Values from experiment

[measured] BaS3 (P-421m, film, optical transmission, 295 K): band gap = 2.6 eV
[measured] Ag0.5Ga0.5Ge0.5Se2 (I-42d, UV-Vis diffuse reflectance): band gap = 2.01 eV
[measured] Cu2PbO2 (C2/c, powder, optical measurement): band gap = 1.7 eV
[measured] BaCu2SnS4 (P3121, film, Elliott fit to the absorption edge derived from quantum efficiency, 295 K): band gap = 2.1 eV
[measured] MgO (Fm-3m, film, rocksalt, spectroscopic ellipsometry, 300 K): band gap = 7.67 eV
[measured] CuAlSe2 (I-42d, optical absorption and thermoreflectance): band gap = 2.5 eV
[measured] BaFe2S3 (Cmcm, Arrhenius fit of resistivity): band gap = 0.16 eV
[measured] Zn(InS2)2 (R3m, nanostructure, 4 layers, micro-absorption edge): band gap = 2.98 eV
[measured] Ge2Sb2Te5 (Fm-3m, film, metastable rock salt, scanning tunneling spectroscopy): band gap = 0.45 eV
[measured] PtSb2 (Pa-3, 295 K): band gap = 0.07 eV
[measured] NbFeSb (F-43m, room-temperature FTIR reflectance): band gap = 0.41 eV
[measured] Sr3GeOS4 (Pca21, powder, orthorhombic antiperovskite-type, diffuse reflectance spectroscopy): band gap = 4.1 eV
[measured] Ba0.999La0.001SnO3 (Pm-3m, film, perovskite, hard x-ray photoelectron spectroscopy): band gap = 3.11 eV
[measured] TaO2F (Pm-3m, powder, perovskite-type with empty A site, diffuse reflectance): band gap = 4.1 eV
[measured] Li2ZrTeO6 (R3): band gap = 4.08 eV
[measured] Zn0.9546Cd0.0454O (P63mc, optical transmission): band gap = 3.22 eV
[measured] Y0.95Dy0.05VO4 (I41/amd, diffuse reflectance onset, 295 K): band gap = 3.5 eV
[measured] CdS (P63mc, powder, hexagonal (wurtzite), UV-Vis diffuse reflectance): band gap = 2.44 eV
[measured] Cr2O3 (R-3c): band gap = 3.4 eV
[measured] DyVO4 (I41/amd, powder, diffuse reflectance): band gap = 3.72 eV
[measured] Li2Cd3(SeO3)4 (P-1, powder, UV-vis diffuse reflectance): band gap = 4.88 eV
[measured] Ag2Ta4O11 (R-3c, powder): band gap = 3.9 eV
[measured] In0.1Ga0.9N (F-43m, spectroscopic ellipsometry): band gap = 2.81 eV
[measured] AgCl (Fm-3m): band gap = 3.0 eV